What is the band gap of Cs2SnCl2.68Br3.32? It is 3.55 eV. What is the band gap of CsAgCl₂? It is around 4.17 eV.